What is the band gap of LaZn11? It has none, as it is a metal.

LaH3 is a semiconductor whose band gap is about 1.87 eV.